Reported measurements

compound & method & value [degC] \\
\hline
Bi2Pd (C2/m): Temperature at which monoclinic α-Bi2Pd (C2/m, the stable form at low temperature) turns into tetragonal β-Bi2Pd (I4/mmm) on heating, from the latent-heat kink in the heating curve inside a growth furnace & experiment & 376 \\
TiPd (Pmma, polycrystal): Austenite finish temperature (orthorhombic B19 to cubic B2, on heating) of TiPd with 20% of the Ti replaced by Zr (10 at% Zr), lowered from 550 degC in undoped TiPd & experiment & 416 \\
WO3 (P21/c, powder): Approximate temperature at which WO3 changes on heating from its high-temperature monoclinic P21/c phase to tetragonal P4/ncc (structural transition, continuous or nearly so, apparently tricritical) & experiment & 800 \\
ZnGeP2 (I-42d): Equilibrium order-disorder transition temperature of bulk ZnGeP2, from ordered chalcopyrite (below) to zinc blende with Zn and Ge randomly sharing the cation sites (above) & experiment & 950 \\